| Material | Eg (eV) |
|---|---|
| K2PdBr4 | 1.82 |
| KCeSe4 | 1.59 |